The energy gap of osmium disilicide is 1.4 eV.

PrOs₄P₁₂ is a metal (Eg = 0 eV).

KOs₂O₆ has an energy gap of 0 eV. It is a metal.

OsNb₃ has no energy gap: it is a metal.

Take the energy gap of OsAs₂ to be 0.9 eV.

The energy gap of IrOs₃ is 0 eV, as it is metallic.

Ca₂Os₂O₇'s energy gap is 0.24 eV.

What is the energy gap of OsZrP? It has none, as it is a metal.

Consider osmium diphosphide (OsP₂), which has an energy gap of 1.2 eV.

How wide is the energy gap in CeOs₄P₁₂? It's approximately 0.3 eV.